Laboratory data

Q: What bulk modulus has been measured for SrIrO3 (Pnma)?
A: 187 GPa.

Q: What bulk modulus has been measured for Ba2YTaO6 (Fm-3m, powder)?
A: 157 GPa.

Task: give the experimental result for MoN (P63mc, powder, hexagonal delta).
Answer: bulk modulus 335 GPa

Q: What bulk modulus has been measured for LiInCr4O8 (F-43m, powder, cubic breathing-pyrochlore spinel)?
A: 187 GPa.

Q: What bulk modulus has been measured for AlN (Fm-3m, powder)?
A: 295 GPa.

Q: What bulk modulus has been measured for WC (P-6m2)?
A: 384 GPa.

Task: give the experimental result for ZnSiP2 (I-42d, powder).
Answer: bulk modulus 98 GPa

Task: give the experimental result for Fe0.951Ni0.049 (Im-3m).
Answer: bulk modulus 155 GPa

Q: What bulk modulus has been measured for Ti3N4 (I-43d)?
A: 290 GPa.

Task: give the experimental result for MnP (Pnma, MnP-type orthorhombic).
Answer: bulk modulus 116 GPa

Q: What bulk modulus has been measured for NaAl(SiO3)2 (C2/c)?
A: 143 GPa.

Q: What bulk modulus has been measured for Fe2.05Ti0.95O4 (Fd-3m)?
A: 121 GPa.

Task: give the experimental result for EuNi2P2 (I4/mmm).
Answer: bulk modulus 103 GPa

Q: What bulk modulus has been measured for Ba0.92Ni4Sb6.7Sn5.3 (Im-3, 99% dense, 295 K)?
A: 85 GPa.

Task: give the experimental result for V0.97Sb2 (I4/mcm).
Answer: bulk modulus 85 GPa

Q: What bulk modulus has been measured for CaNbF6 (Fm-3m, 295 K)?
A: 34 GPa.

Q: What bulk modulus has been measured for ZrW2O8 (P213, alpha, cubic, 300 K)?
A: 76 GPa.

Q: What bulk modulus has been measured for CeAu2Si2 (I4/mmm, 295 K)?
A: 112 GPa.

Q: What bulk modulus has been measured for Yb (Fm-3m, powder)?
A: 16 GPa.

Task: give the experimental result for PbIn6Te10 (P3221, ceramic, alpha, trigonal filled beta-Mn type, 298 K).
Answer: bulk modulus 17 GPa

Task: give the experimental result for Mg0.98Mn0.02O2H2 (P-3m1, brucite, trigonal, 300 K).
Answer: bulk modulus 36 GPa